| Crystal | E_g (eV) |
|---|---|
| Cu2BaSnSe2S2 | 1.63 |
| LaYbS3 | 1.6 |